It takes about 3.1 eV to lift an electron across the band gap of bismuth titanate niobate.

Bi3SbO7 possesses a band gap of about 2.71 eV.

Consider KBi3S5, which has a band gap of 1.26 eV.

It takes 0.26 eV to lift an electron across the band gap of BaBiTe3.

E_g(BiYWO6) = 2.71 eV.

Uranium dibismuthide (UBi2) is a metallic conductor, and has no band gap.

How wide is the band gap in Cd2BiVO6? It's 2.78 eV.

What is the band gap of KBiSe2 (alloy)? It is approximately 0.84 eV.

Consider bismuth thioiodide (BiSI), which has a band gap of approximately 1.63 eV.

Lead bismuth niobate's band gap is about 2.88 eV.